Ba4SiSb2Se11 possesses a bandgap of around 1.43 eV. Pb0.83Sn0.17Se is characterized by a bandgap of 0.11 eV.